The forbidden gap is 2.1 eV for GdScS3 and 0 eV for GdMo6S8.